SbSn is a metallic conductor, and has no bandgap.

AgSb0.3Bi2.7S5 is characterized by a bandgap of around 0.6 eV.

For IrAsSb, $E_g$ = 0.4 eV.

Sb₂Te₃ possesses a bandgap of around 0.3 eV.